Si4Al2O2N6 exhibits a band gap of approximately 6.2 eV.

LaPtBN is a metal, with no band gap.